BYNO (Ba2YNbO6) has a band gap of 3.8 eV.

Tl3NbS4 is a semiconductor whose band gap is 2.58 eV.

The valence and conduction bands of niobium pentachloride (NbCl5) are separated by 2.7 eV.

The conduction band of calcium niobium oxynitride lies around 2.0 eV above its valence band.